LaNi12B6 is a metal ($E_g$ = 0 eV). Ni2MnGa is a metal, with no energy gap. CeNi2Ge2 has an energy gap of 0 eV. It is a metal. The energy gap of Ce7Ni3 is 0 eV, as it is metallic. YNi2B2C is a metal, with no energy gap. How wide is the energy gap in Mg2NiH4? It's 1.68 eV. The conduction band of NiO lies 3.85 eV above its valence band. NiAl3 is a metal ($E_g$ = 0 eV). For Ni3Sn2S2, the energy gap is zero. The energy gap of UNiGa is 0 eV, as it is metallic.